LiMgN is a wide-gap material whose band gap is 3.3 eV. What is the band gap of Mg₂PN₃? It is around 5.0 eV. MgPtSi has a band gap of 0 eV. It is a metal. CeMg₃ is metallic, so its band gap is 0 eV. MgTi₂O₅ is known to have a band gap of around 3.6 eV. The conduction band of LiMgBi lies about 0.4 eV above its valence band. The band gap of Mg₂SnS₄ is 2.05 eV. Al₂Mg₃ is a metal (Eg = 0 eV). What is the band gap of Cu₂MgSn₃S₈? It is approximately 1.65 eV. MgO is an insulator whose band gap is 7.8 eV.